RbAu(IO3)4 is a semiconductor. Its energy gap is approximately 2.5 eV.

What is the energy gap of RbPb2Cl2Br3? It is 3.62 eV.

Another example is Rb6(PS5)(P2S10), with an energy gap of 2.3 eV.

Rb3Cu8S6 has an energy gap of 0 eV. It is a metal.

For Rb2ZrCl4Br2, the energy gap is 3.78 eV.

What is the energy gap of RbFe2As2? It has none, as it is a metal.

With an energy gap of 1.92 eV, RbTaGeS5 is a semiconductor.

K3Rb3Zn4Sn3Se13 is a semiconductor. Its energy gap is 2.6 eV.

RbCu2VS4 is known to have an energy gap of about 1.45 eV.

Rubidium iodide possesses an energy gap of 6.1 eV.